Experimental results

- UMo13P9 (P-6m2): unit cell (lab-measured) a = 10.81 Å, c = 3.31 Å, 14.6 Å³ per atom
- KCuPO4 (Pbca): unit cell (lab-measured) a = 6.74 Å, b = 6.79 Å, c = 17.94 Å, 14.7 Å³ per atom
- SrMg2FeH8 (P-3m1, powder): unit cell (lab-measured) a = 4.52 Å, c = 6.58 Å
- BaH6Cl2O11 (P63/m): unit cell (lab-measured) a = 7.28 Å, c = 9.66 Å, 11.1 Å³ per atom
- PuS (Fm-3m): unit cell (lab-measured) a = 5.54 Å, 21.2 Å³ per atom
- SiO2 (P63/mmc): unit cell (lab-measured) a = 5.05 Å, c = 8.27 Å, 15.2 Å³ per atom
- Zn0.97Mn0.03O (P63mc, doped, wurtzite): unit cell (lab-measured) a = 3.25 Å, c = 5.21 Å
- Cr0.177Ni0.823 (Fm-3m): unit cell (lab-measured) a = 3.54 Å
- Ba3NiNb2O9 (P-3m1, powder, 2 K): unit cell (lab-measured) a = 5.75 Å, c = 7.07 Å
- GdNi5 (P6/mmm): unit cell (lab-measured) c = 3.97 Å
- C8H4F4N2O (P-1, 296 K): unit cell (lab-measured) 11.0 Å³ per atom
- BaSe2 (C2/c): unit cell (lab-measured) 33.1 Å³ per atom
- Cs2TlVF6 (Fm-3m): unit cell (lab-measured) a = 9.23 Å, 19.7 Å³ per atom
- C11H9O3 (C2, 110 K): unit cell (lab-measured) 9.5 Å³ per atom
- CoAgO2 (R-3m, 3-layer polytype, powder): unit cell (lab-measured) a = 2.87 Å, c = 18.34 Å
- Sr2CuF6 (Cmce): unit cell (lab-measured) a = 16.45 Å, b = 5.71 Å, c = 5.71 Å, 14.9 Å³ per atom